It takes 2.1 eV to lift an electron across the band gap of UO2.

UCuSn is a metal, with no band gap.

MnU6 is a metal (Eg = 0 eV).

UCoAl is a metal, with no band gap.

U2Pd2In is a metallic conductor, and has no band gap.

What is the band gap of UB12? It has none, as it is a metal.

For UPdSn, the band gap is zero.

USbTe is a metal, with no band gap.

UPt5 has a band gap of 0 eV. It is a metal.

UPt4Ge12 is a metal, with no band gap.